| Material | Band gap (eV) |
|---|---|
| In0.821Ga0.179As | 0.54 |
| YbInCu4 | 0 |
| Ga0.917In0.083As0.079Sb0.921 | 0.62 |
| Yb3In3Ge2Au | 0 |
| CuIn5Te8 | 0.94 |
| In4S5 | 0.9 |